Table 1. Energy gap of some solids
Material	E_g (eV)
Hg₃AsSe₄I	2.13
BaHgSe₂	1.56
Cs₂HgSe₂	2.9
AgHgPS₄	2.63
HgEuGeSe₄	1.97
KHg	0